Experimental results

[measured] Ni2MnGa (Fm-3m, roughly, from L2₁ to B2 order): order-disorder temperature = 1100 K
[measured] Ni3Pt (Pm-3m): order-disorder temperature = 853 K